Consider CuFeO2, which has a forbidden gap of 1.5 eV. Ti0.99Cu0.01O2 possesses a forbidden gap of approximately 3.08 eV.